What is the energy gap of Tb4GaSbS9? It is around 2.44 eV.

For Ga0.51In0.49P, the energy gap is about 1.9 eV.

CuGaS0.5Se1.5 has a 1.87 eV energy gap.

Consider GaTe0.6Se0.4, which has an energy gap of 1.78 eV.

Take the energy gap of GaAs to be 1.42 eV.

For Ga, the energy gap is zero.

For ScGa3, the energy gap is zero.

The valence and conduction bands of (Al0.11Ga0.89)2O3 are separated by around 4.88 eV.

E_g(Zn0.51Mn0.49Ga2Se4) = 2.38 eV.

LiGa0.55In0.45Te2 is characterized by an energy gap of 1.84 eV.